CeNi2 is metallic, so its gap is 0 eV. The conduction band of nickel(II) niobate (NiNb2O6) lies 2.2 eV above its valence band. What is the gap of U6Ni? It has none, as it is a metal. For YSi3Ni, the gap is zero. For BiNi, the gap is zero. EuNi2P4 is a metal ($E_g$ = 0 eV).